Take the band gap of KSb5S8 to be about 1.82 eV. Potassium fluoride (KF) is an insulator. Its band gap is 10.8 eV. KBiFe2O5 has a wider band gap (1.6 eV) than K0.8Fe1.6Se2 (0.5 eV). KSmGeSe4 (E_g = 2.2 eV) is a semiconductor. The band gap in KGaSnS4 amounts to around 2.1 eV.